Cs2PdBr6 is characterized by a band gap of 1.6 eV. Take the band gap of Pb2BO3Br to be 3.33 eV. With a band gap of around 3.59 eV, Cs2SnCl2.97Br3.03 is a wide-gap material. It takes 1.65 eV to lift an electron across the band gap of CsSnIBr2. KPb2Br5 possesses a band gap of approximately 4.12 eV. The accepted value for the band gap of Cs2SnCl5.11Br0.89 is approximately 4.42 eV.